HoCrO₃ is known to have a band gap of 3.29 eV. For HgMg₃, the band gap is zero. Hg₂Cl₂ has a 3.5 eV band gap. HgBi₂S₄ and HgGa₂Se₄ have band gaps of 1.41 and 1.95 eV, respectively. For Hg₃In₂Te₆, Eg = 0.72 eV.